The forbidden gap of La₅As₂S₉Cl₃ is 2.87 eV. Cs₂PbI₂Cl₂ has a 3.04 eV forbidden gap. Cs₂In₂Cl₆ is a semiconductor with a forbidden gap of about 3.0 eV. For Te₃Cl₂, $E_g$ = 1.52 eV. For NiCl₂, the forbidden gap is 4.7 eV. RbZn₂BO₃Cl₂ has a 6.26 eV forbidden gap. The forbidden gap is 5.72 eV in DyOCl, against 2.8 eV in CrOCl. Cs₂AgTlCl₆ is a semiconductor. Its forbidden gap is 1.96 eV. For CuCl, $E_g$ = 3.4 eV.